VB has no band gap: it is a metal.

The band gap is 2.96 eV in Zn3V2TeO10, against 2.09 eV in ZnV2O6.

Lu0.5Yb0.5VO4 is a wide-gap material. Its band gap is 3.66 eV.

CuV2S4 has a band gap of 0 eV. It is a metal.

Pb2V3Se5O18 is characterized by a band gap of around 3.14 eV.

The band gap of IrV2 is 0 eV, as it is metallic.

For PrV2Al20, the band gap is zero.

BaTa2V2O11 has a wider band gap (2.36 eV) than NaV2O5 (0.9 eV).